Table 5. Band gap of some solids
Material	$E_g$ (eV)
C8H22N2O20	4.01
zinc hydroxyfluoride (Zn(OH)F)	3.6
SiH0.8O0.1Cl0.1	2.53
SrAlSiH	0.63